SnI₂ possesses a band gap of approximately 2.4 eV.

How wide is the band gap in Sn₂SbS₂I₃? It's 1.5 eV.

Cs₂Au₂I₆ possesses a band gap of around 1.31 eV.

Cu₇GeSe₅I has a band gap of 1.37 eV.